Table 4. Bandgap of some solids
Material	Eg (eV)
lithium nickel dioxide (LiNiO₂)	0.4
LiNb0.3Ta0.7O3	4.09
LiH₃(SeO₃)₂	4.9
Li₂HgSnSe₄	1.93
Li0.2Zn0.8Ge1.2Ga0.8N3	3.16
LiGe₂N₃	4.16
LiCu₃TiTe₄	1.34
Li₂CdGeS₄	3.15
Li₂CuMo₂O₈	1.54
lithium aluminum selenide	3.6